The gap in cadmium metatitanate amounts to approximately 2.8 eV.

NaAu(IO3)4 is a semiconductor. Its gap is 2.6 eV.

Zinc iodate (E_g = 3.9 eV) is a wide-gap material.

The accepted value for the gap of zirconium titanate is 3.65 eV.

Potassium metavanadate (KVO3) is characterized by a gap of approximately 3.1 eV.

Another example is BaSrInO3F, with a gap of 4.08 eV.